Tl2Sn(AsSe3)2 has a band gap of 1.08 eV.

TlTaS3 possesses a band gap of 0.78 eV.

Tl2Au4S3 is a semiconductor with a band gap of around 1.63 eV.

TlGaS2 has a wider band gap (2.45 eV) than TlDyP2Se6 (2.03 eV).

TlSbSe2 has a band gap of 0.82 eV.